Take the energy gap of Ca3SiO to be 0.87 eV.

Ca3Rh4Sn13 has no energy gap: it is a metal.

CaMg2AlN3 is a wide-gap material. Its energy gap is around 3.54 eV.

The valence and conduction bands of CaSnO3 are separated by 4.4 eV.